composition, source, value [muB per V atom]
"VPt3 (I4/mmm, 4.2 K): Net ferromagnetic saturation moment at 4.2 K of VPt3 ordered in the TiAl3 (D022) structure, per V atom (that is, per formula unit, with any Pt polarisation included; not the local V moment); approximate value", measured, 0.1